For Ca₃Ir₄Ge₁₃, the band gap is zero. La₃Ir₃O₁₁ has a 0.06 eV band gap.